composition, source, lanthanide valence
"EuPdSi (P213, by Mössbauer spectroscopy)", experimental, 2